With a band gap of around 3.7 eV, potassium triniobate is a wide-gap material.

It takes about 3.6 eV to lift an electron across the band gap of SrTi(PO4)2.

With a band gap of about 3.24 eV, Bi2O2(OH)(NO3) is a wide-gap material.

PdCoO2 is a metal (Eg = 0 eV).

The band gap of pentasilver orthoperiodate is 1.4 eV.

The band gap in SrSn0.8Al0.2O3 amounts to approximately 4.0 eV.

DyMn2O5 has a 1.78 eV band gap.

Barium yttrium niobate (Ba2YNbO6) has a band gap of 3.8 eV.

The conduction band of Sr3GeOS4 lies 4.1 eV above its valence band.

LaNb3O9 is characterized by a band gap of 3.22 eV.